Measured properties

As measured, C10H16Cs2N4NiO14 (P-1, 100 K) is found to have a unit cell of 10.32 Å³ per atom.
NaPW2O8 (P21/m) was studied experimentally, and its unit cell equals 12.72 Å³ per atom.
As measured, NH6SiC3OF5 (Pnma, 150 K) is found to have a unit cell of a = 8.941 Å, b = 10.139 Å, c = 8.765 Å, 11.68 Å³ per atom.
SrAu4.76In1.24 (I4/mmm) was studied experimentally, and its unit cell equals a = 7.188 Å, c = 5.528 Å.
Mo3H15C3S4N3 (P-1, 173 K) was studied experimentally, and its unit cell equals 11.07 Å³ per atom.
MgO (Fm-3m, 300 K) was studied experimentally, and its unit cell equals a = 4.214 Å, 9.35 Å³ per atom.
As measured, Ca2MgSi2O7 (P-421m, 297 K) is found to have a unit cell of a = 7.835 Å, c = 5.009 Å, 12.81 Å³ per atom.
As measured, RuN2 (Pnnm) is found to have a unit cell of a = 4.073 Å, b = 4.888 Å, c = 2.707 Å.
TiS2 (C2/m) was studied experimentally, and its unit cell equals 39.12 Å³ per atom.
C25H30N2S (P-1, 293 K) was studied experimentally, and its unit cell equals 9.71 Å³ per atom.
As measured, Co2Si (Pnma) is found to have a unit cell of a = 4.918 Å, b = 3.738 Å, c = 7.109 Å, 10.89 Å³ per atom.
La2Si2Ni3 (P21/c, 293 K) was studied experimentally, and its unit cell equals 18.65 Å³ per atom.
Na4Cs6Tl13 (Im-3) was studied experimentally, and its unit cell equals a = 11.833 Å.
C6H7ON2I2 (P21/c, 293 K) was studied experimentally, and its unit cell equals 13.96 Å³ per atom.
SrFPbBiS3 (P4/nmm, tetragonal layered, Pb/Bi disordered, 293 K) was studied experimentally, and its unit cell equals a = 4.121 Å, c = 19.716 Å.
SmMnSe2ClO6 (P-1) was studied experimentally, and its unit cell equals 15.77 Å³ per atom.
LaPt3P (P4/nmm, powder, tetragonal antiperovskite, 300 K) was studied experimentally, and its unit cell equals a = 5.76 Å, c = 5.474 Å.
As measured, CeZnNi2 (P63/mmc, 293 K) is found to have a unit cell of a = 5.045 Å, c = 16.434 Å, 15.09 Å³ per atom.
HgAsF7 (P21/c, 150 K) was studied experimentally, and its unit cell equals 14.90 Å³ per atom.
BaIF (P4/nmm) was studied experimentally, and its unit cell equals a = 4.654 Å, c = 7.962 Å, 28.74 Å³ per atom.
As measured, Ce2Zn5Pb (Cmcm, 200 K) is found to have a unit cell of a = 4.514 Å, b = 16.751 Å, c = 9.159 Å, 21.64 Å³ per atom.
As measured, Ag2PS3 (P212121) is found to have a unit cell of a = 6.303 Å, b = 11.073 Å, c = 13.901 Å, 20.21 Å³ per atom.
As measured, DyNiSn (Pnma, powder) is found to have a unit cell of a = 7.112 Å, b = 4.439 Å, c = 7.656 Å.
As measured, ScN0.87O0.10 (Fm-3m, film, along c) is found to have a unit cell of a = 4.53 Å.
Ir0.993Pt0.009Os0.006Sb0.993S0.993 (P213) was studied experimentally, and its unit cell equals a = 6.027 Å.
As measured, Ca2V2Se3O15 (Pnma, 296 K) is found to have a unit cell of a = 7.827 Å, b = 16.764 Å, c = 9.679 Å, 14.43 Å³ per atom.
As measured, Nb0.2Ti0.8Se2 (P-3m1) is found to have a unit cell of a = 3.528 Å, c = 6.048 Å.
As measured, Zr2Ag (I4/mmm, powder) is found to have a unit cell of a = 3.246 Å, c = 12.004 Å.
C8H4F2INO (P-1, 90 K) was studied experimentally, and its unit cell equals 12.67 Å³ per atom.
As measured, H3CO3 (P21/c, 100 K) is found to have a unit cell of 8.71 Å³ per atom.
As measured, Pb0.952Ti0.048O1.048 (P4/nmm) is found to have a unit cell of a = 3.968 Å, c = 4.989 Å.
C13H9O (P21/c, 200 K) was studied experimentally, and its unit cell equals 9.95 Å³ per atom.